For Zn0.88Mn0.12Te, the energy gap is about 2.32 eV.

LaOMnAs possesses an energy gap of about 1.07 eV.

MnAl3 is metallic, so its energy gap is 0 eV.

Mg0.375Mn0.625GeN2 is a semiconductor. Its energy gap is approximately 2.7 eV.

Co2MnGa is a metal (Eg = 0 eV).

MnTa4S8 is metallic, so its energy gap is 0 eV.